| Crystal | E_g (eV) |
|---|---|
| calcium metatantalate (CaTa2O6) | 4.0 |
| NdHfO2N | 3.4 |
| Sb4Cl2O5 | 3.4 |
| ZnFe4CoO8 | 1.31 |